Experimental results

[measured] PtSe2 (P-3m1, in the basal plane, at 10 K, from infrared reflectivity, on a single crystal): plasma energy = 1.09 eV
[measured] Ti0.53Sc0.47N (Fm-3m, film): plasma energy = 5.65 eV
[measured] Zr0.542Ti0.458N1.092 (Fm-3m, film): plasma energy = 6.96 eV
[measured] Au (Fm-3m, film): plasma energy = 8.92 eV
[measured] NdAlSi (I41md, 295 K): plasma energy = 0.93 eV
[measured] W (Im-3m): plasma energy = 6.41 eV
[measured] Ti0.60Sc0.40N (Fm-3m, film): plasma energy = 5.85 eV
[measured] EuB6 (Pm-3m, 20 K): plasma energy = 0.255 eV
[measured] Al (Fm-3m): plasma energy = 12.5 eV
[measured] SrFe2As2 (Fmmm, in the basal plane, 10 K): plasma energy = 0.589 eV
[measured] Ca2N (R-3m): plasma energy = 2.78 eV
[measured] Ba2Ti2Fe2As4O (I4/mmm, in the basal plane, 300 K): plasma energy = 2.68 eV
[measured] NbN (Fm-3m, film): plasma energy = 8.89 eV
[measured] PdCoO2 (R-3m, along c, 295 K): plasma energy = 0.285 eV
[measured] YbFe2Al10 (Cmcm, 300 K): plasma energy = 1.77 eV
[measured] La0.40Y0.60H2 (Fm-3m): plasma energy = 4.26 eV